Reported measurements

TiCo2Sn (Fm-3m): Spontaneous ferromagnetic moment per formula unit of Co2TiSn at ambient pressure, measured to stay unchanged under applied pressure (compression, not uniaxial stress) up to 1.27 GPa; the value is the moment itself, not a change | lab-measured | value 1.993 muB/f.u.